Laboratory data

When Al4SiC4 (P63mc, hexagonal, UV-Vis-NIR transmittance) is measured, the band gap is 2.4 eV.

When CuGa0.8In0.2S2 (I-42d, film, optical absorption) is measured, the band gap is 2.2 eV.